Nickelous oxide (NiO) has a band gap of 3.85 eV. DyNiSb is a narrow-gap material. Its band gap is 0.13 eV.